Some typical values of the bandgap are 0 eV for PuGa₃, 0 eV for PuRh₃, 2.5 eV for RbAu(IO₃)₄ and 3.23 eV for Rb₂InP₂S₇.